The band gap of copper(I) chromite (CuCrO2) is approximately 3.2 eV. Ti4Co2O is a metallic conductor, and has no band gap. Cobalt metal (Co) is a metal, with no band gap. Cobalt monoboride (CoB) is metallic, so its band gap is 0 eV. La(CoB)2 is a metallic conductor, and has no band gap. Eg(cobalt gallate) = 3.55 eV.